Band gap
- KHfCuSe₃: 1.3 eV
- Cu₂EuGeS₄: 2.32 eV
- Ba₂Cd₂Cu₂S₅: 2.21 eV
- Sr₂ZnCu₂(SeO)₂: 2.16 eV
- YbPdCu₄: 0 eV
- Cu₃HoS₃: 1.65 eV
- CuTe₂I: 1.2 eV
- Cu₃Cd₂In₃S₈: 1.43 eV
- Cu0.59Ga0.575Ge0.42S2: 2.41 eV
- CuSeO₃: 3.9 eV